LiBi₄Nb₃O₁₄
Band gap: 3.0 eV

NbS₃ (P21/m)
Band gap: 0.38 eV

potassium triniobate (KNb₃O₈)
Band gap: 3.7 eV

Sr₂GaNbO₆
Band gap: 3.8 eV

scandium orthoniobate
Band gap: 4.8 eV

NbRu₃
Band gap: 0 eV